Cesium hexabromoplatinate is characterized by a band gap of 1.88 eV.

What is the band gap of CsNiI₃? It is about 1.47 eV.

The band gap of C₈Cs is 0 eV, as it is metallic.

Cs₃ZnI₅'s band gap is 4.33 eV.